Band gap
- Hf3N4: 1.8 eV
- HfS0.51Se1.49: 1.35 eV